Measured properties

UMn2 (Fd-3m) by measurement -> unit cell a = 7.17 Å, 15.36 Å³ per atom
Fe0.675Ni0.325 (Im-3m, 295 K) by measurement -> unit cell a = 2.861 Å
Sb2S3 (Pnma) by measurement -> unit cell a = 11.33 Å, b = 3.83 Å, c = 11.25 Å, 24.41 Å³ per atom
NbPO5 (P4/n) by measurement -> unit cell a = 6.391 Å, c = 4.104 Å, 11.97 Å³ per atom
PuSb (Fm-3m, 300 K) by measurement -> unit cell a = 6.24 Å
Sr2MnCuSO3 (P4/nmm) by measurement -> unit cell a = 3.831 Å, c = 15.951 Å, 14.63 Å³ per atom
Ca2Si (Pnma, powder) by measurement -> unit cell a = 7.691 Å, b = 4.817 Å, c = 9.048 Å
NaPN2 (I-42d) by measurement -> unit cell a = 4.972 Å, c = 6.976 Å
H6C6N4O (P21/c, 298 K) by measurement -> unit cell 11.00 Å³ per atom
EuVO4 (I41/amd, powder, tetragonal zircon-type, 300 K) by measurement -> unit cell a = 7.236 Å, c = 6.365 Å
Pb3O2Cl0.46Br1.54 (Pnma) by measurement -> unit cell a = 12.1 Å, b = 5.855 Å, c = 9.755 Å
H2C3Se2 (P-1, 120 K) by measurement -> unit cell 15.57 Å³ per atom
BaAg2Sn2 (I4/mmm) by measurement -> unit cell a = 4.81 Å, c = 11.35 Å, 26.26 Å³ per atom
RbBr (Fm-3m, 298 K) by measurement -> unit cell a = 6.89 Å
LaRu2 (Fd-3m) by measurement -> unit cell a = 7.71 Å, 19.10 Å³ per atom
CsBr (Pm-3m, cubic CsCl type) by measurement -> unit cell a = 4.29 Å
KFe1.9Co0.1As2 (I4/mmm) by measurement -> unit cell c = 13.862 Å
GdB2Rh3 (P6/mmm) by measurement -> unit cell a = 5.403 Å, c = 3.112 Å, 13.11 Å³ per atom
YH3 (P-3c1) by measurement -> unit cell a = 6.34 Å, c = 6.6 Å, 9.57 Å³ per atom
C17H7F (P21/c, 100 K) by measurement -> unit cell 9.37 Å³ per atom
KPb2Cl5 (P21/c) by measurement -> unit cell 27.44 Å³ per atom
ZnPH9C4N2O5 (P21/c, 100 K) by measurement -> unit cell 9.64 Å³ per atom
Rb2SbCl6 (Fm-3m, 293 K) by measurement -> unit cell a = 10.14 Å, 28.96 Å³ per atom
KLiSi2O5 (P21, 150 K) by measurement -> unit cell 12.99 Å³ per atom